Table 9. Forbidden gap of some solids
Material	$E_g$ (eV)
Zn0.9Ge0.9Ga0.2N2	3.05
BaGa₂GeS₆	3.26
RbGeBr₃	2.74
MgGeP₂	2.0
Ag₂BaGeS₄	2.12
Cu1.95Zn1.00Ge0.37Si0.64Se4	1.78
KLaGeS₄	3.4
CuGe₂P₃	0.9
GeRh	0
Cu0.59Ga0.575Ge0.42S2	2.41